Experimental results

BaTiO3 (R3m): Ferroelectric ordering temperature, cubic paraelectric to rhombohedral on cooling, of BaTiO3 with 11% of Ti replaced by Sn; it falls as more Sn is added | lab-measured | value 42 degrees C
ZrO2 (P42/nmc): Temperature of the tetragonal-to-monoclinic transformation of ZrO2 with 13.8 mol% TiO2 in solid solution (approximate); Ti lowers it, stabilising the tetragonal phase | lab-measured | value 775 degrees C
BaTiO3 (Pm-3m): Ferroelectric Curie temperature (cubic paraelectric above, tetragonal ferroelectric below) of BaTiO3 with 1.7% of the Ti replaced by Zr; it falls as Zr is added | lab-measured | value 127.9 degrees C
Zn(GaSe2)2 (I-4): Annealing temperature that orders the Zn and Ga atoms of ZnGa2Se4: heating an as-grown, partially disordered defect stannite (I-42m) crystal to 400 degrees C turns it into the ordered defect chalcopyrite (I-4), which is kept on cooling to room temperature. This is the anneal at which thermally activated ordering was seen, not an equilibrium order-disorder transition temperature | lab-measured | value 400 degrees C
Te2Mo (P21/m): Temperature of the structural transition between trigonal prismatic 2H (alpha) MoTe2, stable below it, and monoclinic P21/m (beta, 1T') MoTe2, stable above it, for material that is not Te-deficient | lab-measured | value 820 degrees C
BaTiO3 (R3m): Rhombohedral-to-orthorhombic ferroelectric transition temperature on heating with 7% of Ti replaced by Sn, up from -64 C in undoped BaTiO3 | lab-measured | value 24 degrees C
WO3 (P4/nmm, powder): Temperature of the orthorhombic-to-tetragonal structural transition on heating in WO3 with 2 mol% Nb2O5 (Nb on 3.9% of the metal sites); Nb lowers it from about 750 degrees C in pure WO3, and the reverse transition on cooling is at 440 degrees C | lab-measured | value 510 degrees C
BaH2 (Pnma, powder): Temperature at which the P63/mmc (Ni2In-type) phase appears on heating the Pnma (cotunnite) phase at ambient pressure (approximate) | lab-measured | value 550 degrees C
BaTiO3 (R3m): Ferroelectric ordering temperature (diffuse transition), cubic paraelectric to rhombohedral on cooling, of BaTiO3 with 20% of Ti replaced by Sn; down from 42 C at 11% Sn | lab-measured | value -36 degrees C
Ag (P63/mmc, 4-layer polytype, film): Onset temperature of the irreversible, exothermic, first-order transformation of 4H hexagonal silver into fcc (3C) silver on heating at 2 K/min; a kinetic onset, not an equilibrium transition temperature | lab-measured | value 155.6 degrees C
SrTiO3 (Pm-3m): Temperature (approximate) of the second-order structural transition in SrTi0.5Hf0.5O3 (half of the Ti replaced by Hf), below which the perovskite has an orthorhombic (Cmcm) distortion; with a quarter of the Ti replaced it is cubic from room temperature up | lab-measured | value 250 degrees C
YTaO4 (P2/c, powder): Approximate temperature of the reconstructive structural transition on heating from monoclinic M' (P2/a) YTaO4 to the tetragonal T phase. It is the same for pure YTaO4 and its ZrO2 solid solutions: Zr, replacing Y and Ta equally up to the solubility limit of 25-28 mol% ZrO2, does not shift it | lab-measured | value 1450 degrees C
BaTiO3 (Pm-3m): Ferroelectric Curie temperature (cubic paraelectric above, tetragonal ferroelectric below) of BaTiO3 with 0.6% of the Ti replaced by Zr; it falls as Zr is added | lab-measured | value 133.4 degrees C